Values from experiment

As measured, C8H18 (P-1) is found to have a melting point of 217.5 K. SiF4 (I-43m, at the triple point, by calorimetry) was studied experimentally, and its melting point equals 186 K. As measured, GeSe2 (P21/c) is found to have a melting point of 1009 K. Zn3P2 (Fm-3m) was studied experimentally, and its melting point equals 1433 K. As measured, BiF5 (I4/m) is found to have a melting point of 425 K. As measured, SnS (Cmcm) is found to have a melting point of 1154 K. As measured, C40H42 (P-1, powder) is found to have a melting point of 453 K. As measured, SnSe2 (P-3m1) is found to have a melting point of 923.1 K. CBr3F (Pnma) was studied experimentally, and its melting point equals 198.5 K. RbI (Fm-3m) was studied experimentally, and its melting point equals 920 K. As measured, LiCl (Fm-3m) is found to have a melting point of 880 K. As measured, Cs3ZnBr5 (I4/mcm) is found to have a melting point of 803 K. TlPbI3 (Cmcm, powder) was studied experimentally, and its melting point equals 618 K. As measured, CdAs2 (I4122) is found to have a melting point of 894 K. MnCuSb (F-43m) was studied experimentally, and its melting point equals 1073 K. Yb (Im-3m, polycrystal) was studied experimentally, and its melting point equals 1097 K.